Consider Ce4Se3O4, which has a band gap of about 1.69 eV.

Take the band gap of K4Ce2Ta10O30 to be around 2.3 eV.

For Ce2O3, $E_g$ = 2.4 eV.

Ce2Re3Si5 is a metallic conductor, and has no band gap.

What is the band gap of CeFeGe3? It has none, as it is a metal.

CeZn3P3 ($E_g$ = 0.37 eV) is a narrow-gap material.

For CeCoIn5, the band gap is zero.

For CeCoSi, the band gap is zero.

Ce3Cl(SiS4)2 is a semiconductor with a band gap of around 2.77 eV.

KCeSiS4 is characterized by a band gap of about 2.68 eV.